TiO2 (P42/mnm, powder): Room-temperature ferromagnetic moment per Fe atom in rutile powder with 1% of Ti replaced by Fe | measured | value 0.68 muB per Fe
TiO2 (P42/mnm, film, 300 K): Magnetic moment per Fe atom in rutile with 5% of Ti replaced by Fe, after vacuum annealing at 500 °C, at 300 K and 2000 Oe | measured | value 0.14 muB per Fe
Fe3Sn (P63/mmc, 2 K): Saturation moment per Fe atom in the ferromagnetic state (Fe spins parallel), at 2 K with the field in the easy ab plane; about 2% lower with the field along c | measured | value 2.27 muB per Fe
BaFeO3 (Pm-3m, powder, 4.2 K): Magnetic moment per Fe atom of bulk cubic BaFeO3 at 4.2 K in the ferromagnetic state (Fe spins parallel) induced from the helical state by a field above about 0.3 T | measured | value 3.5 muB per Fe
LaCoO3 (R-3c, 1.8 K): Magnetic moment added per Fe atom with 1% of the Co replaced by Fe, at 1.8 K and 7 T, the undoped crystal's magnetization subtracted (close to an isolated S = 5/2 spin, Co staying low-spin) | measured | value 5 muB per Fe